Forbidden gap
- CuBi2O4: 1.75 eV
- Cu0.68Ag0.3InTe2: 0.9 eV
- copper zinc silicon selenide (Cu2ZnSiSe4): 2.2 eV
- RbCuZrSe3: 0.95 eV
- CuTh2: 0 eV
- copper(I) iodide (CuI): 3.0 eV
- CuTaO3: 2.23 eV
- ZnDy2S4: 3.1 eV
- dysprosium bismuthide (DyBi): 0 eV
- Dy4Ti(SeO)4: 0.31 eV